[lab-measured] U (Cmcm): unit cell = a = 2.85 Å, b = 5.87 Å, c = 4.95 Å, 20.7 Å³ per atom
[lab-measured] LiMn3H6Se8O24 (R-3, 293 K): unit cell = a = 11.12 Å, c = 14.84 Å, 12.6 Å³ per atom